For CsSnCl₃, the band gap is 2.8 eV. Another example is DyOCl, with a band gap of 5.72 eV.